Consider Ca5Al2Sb6, which has a forbidden gap of approximately 0.5 eV. For CuAlBrCl3, E_g = 4.39 eV. Take the forbidden gap of CuAl0.5Ga0.5O2 to be approximately 2.84 eV. The conduction band of Li3AlP2 lies 2.75 eV above its valence band. Al2La has no forbidden gap: it is a metal. How wide is the forbidden gap in ytterbium orthoaluminate (YbAlO3)? It's 5.0 eV. Cadmium aluminum sulfide (CdAl2S4) is characterized by a forbidden gap of approximately 4.2 eV. The forbidden gap in aluminum monophosphide (AlP) amounts to 2.45 eV. Aluminium sulphide (Al2S3) possesses a forbidden gap of approximately 4.1 eV. For Al2O3 (sapphire), E_g = 9.0 eV.